Band-gap energy
- Cd0.5Ca0.5O: 2.83 eV
- KCa2Fe4As4F2: 0 eV